{"formula": "LaSiBO5 (P31)", "source": "lab-measured", "Ce3+ absorption energy [eV]": 4.34}
{"formula": "Y3Ga5O12 (Ia-3d)", "source": "lab-measured", "Ce3+ absorption energy [eV]": 2.9}